Eg(Y4O4Se2.83) = 1.28 eV.

Nb8Cu2O21 has a band gap of around 1.65 eV.